The gap of CuS2 is 0 eV, as it is metallic. CuCrO2 is characterized by a gap of 3.2 eV. For CuAlGeSe4, E_g = 2.25 eV. Cu3N possesses a gap of 1.75 eV. LaNi2Cu3 has a gap of 0 eV. It is a metal. Consider Ba3Sc2Cu2S2O5, which has a gap of approximately 3.27 eV.